For UAsTe, the gap is zero. UIr is a metal, with no gap.